In0.91Ga0.09As
Energy gap: 0.47 eV

CuInS1.2Se0.8
Energy gap: 1.16 eV

In2O3
Energy gap: 2.8 eV

In0.4Ga1.6HgSe4
Energy gap: 1.99 eV